The band-gap energy is 0 eV for GdTe, 2.54 eV for CsHgGdSe₃, 2.6 eV for GdV₂BiO₈, 0 eV for GdMo₆Se₈, 0.08 eV for GdPdBi and 7.08 eV for GdAlO₃.